Cr3B4 is a metallic conductor, and has no band gap.

HoB6 has a band gap of 0 eV. It is a metal.

Cr2B5 is a metal ($E_g$ = 0 eV).

For Ba2Ca(BO2)6, $E_g$ = 6.97 eV.

OsB2 is a metal, with no band gap.

LiAlB14 is a semiconductor whose band gap is 1.82 eV.

CuBS2 possesses a band gap of about 3.61 eV.

Re7B3 is a metal ($E_g$ = 0 eV).

ZrB12 is metallic, so its band gap is 0 eV.

$E_g$(Zn4B6O12Se) = 4.42 eV.